How wide is the energy gap in CaV₂O₄? It's 0.07 eV. How wide is the energy gap in Gd₄O₄Se₃? It's 1.46 eV. The valence and conduction bands of Sr₂ScO₃CuS are separated by 3.17 eV. Si₃(BiO₃)₄ is known to have an energy gap of around 4.35 eV. For Bi₂O₂(BO₂(OH)), the energy gap is 2.85 eV. How wide is the energy gap in La3Ga5.5Nb0.5O14? It's 3.95 eV.